CeZn is a metal ($E_g$ = 0 eV). How wide is the band gap in Cs2NaLu0.995Ce0.005Br6? It's approximately 6.46 eV. Cerium antimonide has no band gap: it is a metal. Ce6Si4S17 has a band gap of 2.56 eV.